Band gap
- K2Au4CdS4: 2.79 eV
- CdSnSCl2: 2.87 eV
- Cd0.277Hg0.723Te: 0.2 eV
- CuCd2InSe4: 1.05 eV